Bandgap
- Na2KSb: 1.0 eV
- ruthenium diantimonide: 0.3 eV
- HgSb4S8: 1.68 eV
- EuAuSb: 0 eV